Lutetium pyrosilicate (Lu2Si2O7) is an insulator whose band gap is 7.15 eV.

LLF (LiLuF4) exhibits a band gap of around 11.0 eV.